NbAgSe2O7 possesses a band gap of 3.12 eV.

Take the band gap of Bi3TiNbO9 to be 3.1 eV.